The energy gap is 2.42 eV for RbEr2AsS7, 2.2 eV for GaP0.8As0.2, 0.23 eV for AsP and 0 eV for V3As.